SiAs
Band gap: 1.45 eV

KYbSiS₄
Band gap: 2.34 eV

Y₂SiO₅
Band gap: 6.69 eV

Mg₂SiO₄
Band gap: 8.7 eV